SrCr2As2
Band gap: 0 eV

SrSn4
Band gap: 0 eV

Sr2CdTeO6
Band gap: 3.8 eV

SrGeOSe2
Band gap: 3.16 eV